LaAl3Au is a metal, with no gap. The accepted value for the gap of La2SnSe5 is approximately 1.65 eV.